The bandgap is 0.62 eV for Ba3SiO, 1.8 eV for nickel(II) chromite, 2.0 eV for PrO2, 4.2 eV for BaZr0.5Sn0.5O3, 2.13 eV for BaV2SeO8, 7.8 eV for magnesia, 3.65 eV for BaSn(PO4)2, 4.0 eV for barium oxide (BaO), 3.85 eV for BaLa4Ti4O15 and 4.84 eV for RbH3(SeO3)2.